Dy(FeGe)2 has no forbidden gap: it is a metal.

Cs2CdGe3Se8 has a 2.49 eV forbidden gap.